| formula | electronic permittivity, lab-measured |
|---|---|
| SiC (P63mc, 4-layer polytype, in the basal plane) | 6.56 |